Table 9. Band gap of some solids
Material	E_g (eV)
C2ReW	0
strontium magnesium tungstate (Sr2MgWO6)	3.6
IrW3	0
RuW	0